Y2AlGe3 is a metallic conductor, and has no band gap.

IrOsY is metallic, so its band gap is 0 eV.

Ge5Ir3Y2 has no band gap: it is a metal.

Take the band gap of Y4GaSbS9 to be 2.06 eV.